Ag3AuSe2 is characterized by a band gap of 0.9 eV. How wide is the band gap in As2Se3? It's approximately 2.1 eV. The valence and conduction bands of AgInSe2 are separated by around 1.23 eV. Na2GeSe3's band gap is 2.6 eV. Another example is CaSe, with a band gap of approximately 3.85 eV. Pb0.91Ge0.09Se is a narrow-gap material whose band gap is about 0.28 eV. It takes around 1.48 eV to lift an electron across the band gap of MnCu2GeSe4. Take the band gap of Rb2Ag2GeSe4 to be 1.83 eV. AgTlSe2 is a semiconductor with a band gap of 0.72 eV. Consider ThSeO, which has a band gap of 1.65 eV.